For MnSe, the band gap is 2.5 eV. The band gap of LiMn₂O₄ is approximately 1.2 eV.